Zn0.4Mg0.6WO4 has a band gap of around 4.76 eV.

Na₄MgSi₂Se₆ has a band gap of around 2.85 eV.